Table 5. Gap of some solids
Material	Eg (eV)
Ga4SnSe7	2.55
LaGaS2O	3.0